| Compound | $E_g$ (eV) |
|---|---|
| NiZr2 | 0 |
| nickel monoboride (NiB) | 0 |
| trinickel silicide (Ni3Si) | 0 |
| Li0.016Ni0.984O | 3.85 |
| LuNi4P2 | 0 |
| nickel phosphorus trisulfide (NiPS3) | 1.6 |